Forbidden gap
- Zn4In2S7: 2.79 eV
- indium monotelluride (InTe): 0.22 eV
- Ga0.2In1.8Se3: 1.98 eV
- AgIn5S8: 1.8 eV
- In2FeS4: 1.38 eV
- Rb2InP2S7: 3.23 eV
- strontium indate: 3.6 eV
- Pt3In2: 0 eV
- Ag2In2GeSe6: 1.55 eV
- CuGa0.75In0.25Se2: 1.46 eV